Values from experiment

- Tl2SiF6 (Fm-3m, powder, 298 K): unit cell (experimental) a = 8.568 Å
- BaZn2Ge2 (I4/mmm): unit cell (experimental) a = 4.527 Å, c = 10.555 Å
- ZrPd2Al (Fm-3m, polycrystal): unit cell (experimental) a = 6.394 Å
- CeMnAsO (P4/nmm, powder, 300 K): unit cell (experimental) a = 4.091 Å
- In2Ge6H16C4N4O15 (P21, 296 K): unit cell (experimental) 10.77 Å³ per atom
- Ca14MnBi11 (I41/acd): unit cell (experimental) a = 17.002 Å, c = 22.422 Å, 31.16 Å³ per atom
- AgAu4 (Fm-3m): unit cell (experimental) a = 4.082 Å
- BiH10C4Br4NO (P21/c, 300 K): unit cell (experimental) 14.67 Å³ per atom
- Be (P63/mmc): unit cell (experimental) a = 2.285 Å, c = 3.584 Å, 8.11 Å³ per atom
- MgNi2 (P63/mmc, powder, 297 K): unit cell (experimental) a = 4.825 Å, c = 15.821 Å
- ScMnO3 (P21/c, 293 K): unit cell (experimental) a = 5.053 Å
- HfV2 (Fd-3m): unit cell (experimental) a = 7.387 Å, 16.80 Å³ per atom
- Y2GaSbO7 (Fd-3m, 295 K): unit cell (experimental) a = 10.18 Å
- Cu0.5Zn0.5Cr2S4 (Fd-3m): unit cell (experimental) a = 9.91 Å
- CuC4N2H5S3 (P21/c, 293 K): unit cell (experimental) 13.02 Å³ per atom
- Ba2TcO4 (I4/mmm, powder): unit cell (experimental) a = 4.011 Å, c = 13.4 Å
- Ti12H2O25 (C2/m): unit cell (experimental) 11.87 Å³ per atom
- Ni5Au4 (Fm-3m): unit cell (experimental) a = 3.81 Å
- KCeP2S6 (P21/c): unit cell (experimental) a = 11.968 Å, b = 7.473 Å, c = 11.337 Å
- Nb3Se5Cl7 (P21/m): unit cell (experimental) 24.81 Å³ per atom
- SrHfN2 (R-3m, powder): unit cell (experimental) a = 3.345 Å, c = 17.678 Å
- Cu0.55In0.05Sn0.40 (P63/mmc, hexagonal eta, NiAs/Ni2In-type, 300 K): unit cell (experimental) a = 4.219 Å, c = 5.109 Å
- Fe2AgS3 (Cmce): unit cell (experimental) a = 11.639 Å, b = 6.615 Å, c = 12.693 Å, 20.36 Å³ per atom
- Na2B8O13 (P21/c): unit cell (experimental) 10.60 Å³ per atom